YNi2B2C is a metallic conductor, and has no band gap.

For SrNi2As2, the band gap is zero.

UNi2In has no band gap: it is a metal.

Ni3P is a metal ($E_g$ = 0 eV).